Experimental results

compound, source, magnon speed [km/s]
"BaMn2As2 (I4/mmm, roughly, along c, from the fitted exchange constants, at 8 K, by inelastic neutron scattering, on a powder)", measured, 28.87